Table 3. Band gap of some solids
Material	E_g (eV)
V₃Al	0
Ba₈Al₂IrO₁₄	0.7
NiAl₃	0
AgAlSnSe₄	1.85